The band gap of AgLa3GeS7 is 2.5 eV. It takes around 0.7 eV to lift an electron across the band gap of palladium disulfide (PdS2). KLaGeS4 has a 3.4 eV band gap. For thallium monosulfide (TlS), Eg = 0.9 eV. The valence and conduction bands of hafnium disulphide are separated by 1.96 eV. Ba2ThS6 and KCeSiS4 have band gaps of 2.46 and 2.68 eV, respectively. For Ce3Cl(SiS4)2, Eg = 2.77 eV. The accepted value for the band gap of CuGaS0.5Se1.5 is around 1.87 eV. For copper indium disulfide (CuInS2), Eg = 1.53 eV.